BGGSe's band gap is 2.22 eV. The valence and conduction bands of CsInSe₂ are separated by 2.81 eV. It takes 0.95 eV to lift an electron across the band gap of AgBiSeO. For Ba₂YInSe₅, E_g = 2.31 eV.